Samarium cuprate (Sm2CuO4) is a semiconductor. Its energy gap is 1.2 eV.

Na0.75Cu0.25In5S8 is a semiconductor. Its energy gap is 1.85 eV.

Hf3Fe(CuS4)2 ($E_g$ = 0.22 eV) is a narrow-gap material.

For Cu3LuS3, $E_g$ = 1.5 eV.

Copper cadmium germanium sulfide (Cu2CdGeS4) is a semiconductor whose energy gap is 2.05 eV.

The energy gap of copper cobalt sulfide is 0 eV, as it is metallic.

The accepted value for the energy gap of Cu1.92Zn0.98Ge0.18Si0.85Se4 is 1.95 eV.

The accepted value for the energy gap of CuGaSSe is 2.08 eV.

Ni3CuN has no energy gap: it is a metal.

What is the energy gap of LiCu3TiS4? It is about 2.23 eV.